Values from experiment

## Ti4Ni2O (Fd-3m)
Experimental results
unit cell: a = 11.328 Å, 12.98 Å³ per atom